| Crystal | E_g (eV) |
|---|---|
| CdS (wurtzite) | 2.42 |
| cadmium germanium diphosphide | 1.8 |
| Cd3Se3O10 | 4.39 |
| ZnCdSe2 | 2.1 |
| Mn0.5Cd0.5S | 2.24 |
| SrCdSnS4 | 2.05 |